Measured properties

In the laboratory, ErCl3 (C2/m, by neutron diffraction) shows a Néel temperature of 0.35 K.
According to lab measurements, EuIrSi3 (I4mm, of the Eu moments, by heat capacity, on a polycrystal, for Eu) has a Néel temperature of 51.8 K.
According to lab measurements, Li2MnSiO4 (Pmn21, from the magnetic susceptibility, on a powder) has a Néel temperature of 12 K.
In the laboratory, NiI2 (R-3m, from the magnetic susceptibility, on a single crystal) shows a Néel temperature of 76 K.
In the laboratory, CoGeO3 (C2/c, roughly, by magnetic susceptibility, on a single crystal) shows a Néel temperature of 33.5 K.
According to lab measurements, GdB6 (Pm-3m, roughly, by resistivity and heat capacity, on a single crystal) has a Néel temperature of 16 K.
According to lab measurements, TbNb6Sn6 (P6/mmm, on a single crystal) has a Néel temperature of 2.91 K.
In the laboratory, DyAgGe (P-62m, by magnetisation, resistivity and heat capacity, on a single crystal) shows a Néel temperature of 14.5 K.